Band gap
- Ga0.5In0.5As: 0.72 eV
- lithium gallium telluride: 2.31 eV
- Sr₂GaO₃CuS: 2.43 eV
- Li0.6Ag0.4GaS2: 3.4 eV
- Ga0.4In1.6Se3: 2.04 eV
- GaHf₂: 0 eV